Laboratory data

[measured] CsDyS2 (R-3m): unit cell = a = 4.058 Å, c = 24.008 Å
[measured] C6H5O2N (P21/c): unit cell = 10.20 Å³ per atom
[measured] EuI2 (P21/c): unit cell = 41.04 Å³ per atom
[measured] K2H9C6S4NO2 (P21/c, 150 K): unit cell = 15.06 Å³ per atom
[measured] La1.2Y0.8MgTi0.998Mn0.002O6 (P21/c): unit cell = a = 5.47 Å, b = 5.586 Å
[measured] V2Pb2Se2O11 (P-1, 293 K): unit cell = 14.04 Å³ per atom
[measured] Li2MnSiO4 (Pmn21, powder): unit cell = a = 6.31 Å, b = 5.394 Å, c = 5.019 Å
[measured] TeP4H26N4O20 (P21/c): unit cell = 9.27 Å³ per atom
[measured] ScH11Br2O6 (P-1, 293 K): unit cell = 11.71 Å³ per atom
[measured] Ni3Bi2S2 (C2/m): unit cell = 18.28 Å³ per atom
[measured] Y8Co5 (P21/c): unit cell = 23.95 Å³ per atom
[measured] C8H6N4S (P-1, 153 K): unit cell = 10.72 Å³ per atom
[measured] Mn0.25Co0.75PS3 (C2/m): unit cell = a = 5.933 Å, b = 10.292 Å, c = 6.692 Å
[measured] Nd3NiGaSe7 (P63, powder): unit cell = a = 10.212 Å, c = 6.407 Å
[measured] Sr3Fe2Br2O5 (I4/mmm, powder): unit cell = a = 3.96 Å, c = 25.425 Å
[measured] Cs0.74Rb0.26GaS2 (C2/c, 293 K): unit cell = a = 7.427 Å, b = 12.041 Å, c = 5.908 Å
[measured] CePt5 (P6/mmm): unit cell = a = 5.365 Å, c = 4.379 Å, 18.19 Å³ per atom
[measured] EuNi10P6 (Pnma): unit cell = a = 15.925 Å, b = 6.478 Å, c = 8.72 Å, 13.23 Å³ per atom
[measured] Bi2Te1.8477S1.1363I0.005 (R-3m): unit cell = c = 29.632 Å
[measured] NaPH2O4 (P-1): unit cell = 11.60 Å³ per atom
[measured] CsTlF3 (Fm-3m, powder): unit cell = a = 9.545 Å
[measured] CuTe2Cl (P21/c): unit cell = a = 8.207 Å, b = 4.935 Å, c = 15.279 Å
[measured] GeN3F7 (P21/c, 243 K): unit cell = 18.10 Å³ per atom
[measured] TlBiTe2 (R-3m): unit cell = a = 4.526 Å, c = 23.12 Å
[measured] RbGeCl3 (P21/m): unit cell = 30.86 Å³ per atom
[measured] C17H22B10 (P-1, 293 K): unit cell = 9.63 Å³ per atom
[measured] Ba2Cd(BO3)2 (C2/m): unit cell = c = 6.524 Å
[measured] TiVNb (Im-3m, bcc solid solution, 300 K): unit cell = a = 3.219 Å
[measured] UH18C3S2N2O13 (P-1, 150 K): unit cell = 8.98 Å³ per atom
[measured] C5H10O5N2 (C2/c, 150 K): unit cell = 8.90 Å³ per atom
[measured] NH4As4O6I (P6/mmm): unit cell = a = 5.29 Å, c = 9.338 Å
[measured] NaSr2LaTi4O12 (I4/mcm): unit cell = a = 5.502 Å, c = 7.798 Å